| Material | Eg (eV) |
|---|---|
| SnS1.7Se0.3 | 1.87 |
| CsSnBr0.99Cl2.01 | 2.42 |
| InCuSnS4 | 1.52 |
| Cs2ZnSn3Se8 | 2.12 |
| KInSnS4 | 2.3 |
| CsInSn2S6 | 2.47 |
| Cs2SnBr4.25Cl1.75 | 3.33 |
| Rb2SnBr3Cl3 | 3.14 |
| Cs2Sn2Br3I3 | 1.56 |
| Ag3Sn | 0 |